Ca (Fm-3m, 760 K): Resistivity of bcc calcium at 760 K and ambient pressure, just above the thermal fcc-to-bcc transition (about 720-740 K). The same sample while still fcc gave 10.6e-8 Ohm m at 699 K. It is an absolute value, not a difference; the rise includes 61 K of heating, and the data show no clear jump at the transition by measurement -> value 11.8 1e-8 Ohm m
K (Im-3m, 293 K): Resistivity of solid K at 293 K under a quasi-hydrostatic pressure of 2.94 GPa (uniform compression, not biaxial strain), down from 7.205e-8 Ohm m at zero pressure; this is the lowest tabulated point, and the resistivity rises again at higher pressure by measurement -> value 1.129 1e-8 Ohm m
Rb (Im-3m, 303 K): Resistivity of solid bcc Rb at 303 K under 0.49 GPa of hydrostatic pressure (uniform compression, not biaxial strain); compression lowers it from 13.28e-8 Ohm m at zero pressure by measurement -> value 6.36 1e-8 Ohm m
Li (Im-3m, polycrystal, 298 K): Resistivity of bcc Li at 298 K under 1.172 GPa of hydrostatic pressure, up from 9.42e-8 Ohm m at zero pressure by measurement -> value 10.01 1e-8 Ohm m